Task: give the experimental result for Si3N4 (P63/m, load 5 N).
Answer: Vickers hardness 20 GPa

Task: give the experimental result for Pt2.996Rh1.004 (Fm-3m).
Answer: Vickers hardness 0.843 GPa

Q: What Vickers hardness has been measured for CrFeNi (Fm-3m, load 4.9 N)?
A: 1.23 GPa.

Task: give the experimental result for HgPt2Se3 (P-3m1, load 0.098 N).
Answer: Vickers hardness 1.66 GPa

Task: give the experimental result for CoAsS (Pca21, load 0.98 N).
Answer: Vickers hardness 11.3 GPa

Task: give the experimental result for Zn (P63/mmc, polycrystal, load 0.98 N).
Answer: Vickers hardness 0.375 GPa

Q: What Vickers hardness has been measured for Cu2S (P21/c, load 0.98 N)?
A: 0.735 GPa.

Q: What Vickers hardness has been measured for Zr0.818Y0.182O1.909 (Fm-3m, load 4.9 N)?
A: 14.1 GPa.